{"formula": "TaTe2 (C2/m): Te content x in quenched TaSe2-xTex crystals at which the monoclinic C2/m distortion of TaTe2 first shows, as a splitting of the 1T (011) X-ray peak (x = 1.5 is 25% of the Te replaced by Se). Se substitution weakens the distortion, and at x = 1 the structure is undistorted 1T", "source": "lab-measured", "value [x in TaSe2-xTex]": 1.5}